Take the band gap of Zn₃GaInS₆ to be 3.26 eV. NaIn0.9Fe0.1O2 has a 2.8 eV band gap.